Laboratory data

[experimental] LaAu (Pnma, 295 K): unit cell = c = 5.923 Å
[experimental] Hf3.75Zr0.25N2.48 (R-3m): unit cell = a = 3.208 Å
[experimental] NaAlSi2O6 (C2/c): unit cell = 10.06 Å³ per atom
[experimental] CsCeP2S6 (P21/c, 298 K): unit cell = 26.08 Å³ per atom
[experimental] Cu4Pd (P42/m): unit cell = a = 5.826 Å, c = 7.328 Å, 12.44 Å³ per atom
[experimental] CaPbO3 (Pnma, powder): unit cell = c = 5.671 Å
[experimental] C9H28I7N3Pb2 (Cc, 293 K): unit cell = 15.42 Å³ per atom
[experimental] ZrPRu (Pnma): unit cell = a = 6.401 Å, b = 3.868 Å, c = 7.32 Å
[experimental] Sr3Sn2O7 (Cmcm): unit cell = a = 20.688 Å, b = 5.736 Å, c = 5.71 Å, 14.12 Å³ per atom
[experimental] K2Hg3(SnS4)2 (Aea2): unit cell = a = 19.563 Å, b = 9.853 Å, c = 8.467 Å
[experimental] Mg3BO3F3 (P63/m): unit cell = a = 8.827 Å, c = 3.085 Å, 10.41 Å³ per atom
[experimental] LiYb2InGe2 (Pnma, 200 K): unit cell = a = 7.182 Å, b = 4.39 Å, c = 16.758 Å, 22.01 Å³ per atom
[experimental] Cs2NaSbCl6 (Fm-3m, powder): unit cell = a = 10.778 Å
[experimental] In0.64Ga0.36NO0.026C0.06 (P63mc, 45 nm): unit cell = a = 3.409 Å
[experimental] Zr2Cu (I4/mmm): unit cell = a = 3.22 Å, c = 11.183 Å, 19.33 Å³ per atom
[experimental] Al9Rh2 (P21/c): unit cell = c = 8.718 Å
[experimental] CuIr1.2Pt0.8Se4 (Fd-3m): unit cell = a = 10.374 Å
[experimental] CoBr2 (P-3m1): unit cell = c = 6.12 Å
[experimental] FeTe2 (Pa-3): unit cell = a = 6.294 Å
[experimental] LaH1.9 (Fm-3m, film): unit cell = a = 5.694 Å
[experimental] MgS (Fm-3m, powder): unit cell = a = 5.21 Å
[experimental] Ce2Te4O11 (C2/c): unit cell = 15.55 Å³ per atom
[experimental] CsPr2CuS4 (Cmcm, 293 K): unit cell = c = 14.12 Å
[experimental] TaNbVMoW (Im-3m): unit cell = a = 3.185 Å
[experimental] H3CN2O (C2/c, 295 K): unit cell = 7.80 Å³ per atom
[experimental] Cs2CrH12S2O14 (P21/c, 100 K): unit cell = 11.90 Å³ per atom
[experimental] Na6Sn2S7 (C2/c): unit cell = 24.72 Å³ per atom
[experimental] Zn0.52Cd0.48S (P63mc): unit cell = a = 3.955 Å, c = 6.464 Å
[experimental] Sm0.48Nd0.52ScO3 (Pnma, orthorhombic perovskite, Pnma setting): unit cell = a = 5.769 Å, b = 7.984 Å, c = 5.554 Å
[experimental] Mg2Ni0.6Co0.4 (P6222): unit cell = a = 5.22 Å, c = 13.312 Å
[experimental] NbNiP2 (Pnma): unit cell = a = 5.415 Å, b = 3.348 Å, c = 12.162 Å
[experimental] ScPd3 (Pm-3m): unit cell = a = 3.982 Å, 15.79 Å³ per atom